Zn3(PS4)2
Band gap: 3.3 eV

MgGeP2
Band gap: 2.0 eV

LiZnP
Band gap: 2.04 eV

Cs5P5Se12
Band gap: 2.17 eV

Mo3P
Band gap: 0 eV

InAs0.81P0.19
Band gap: 0.56 eV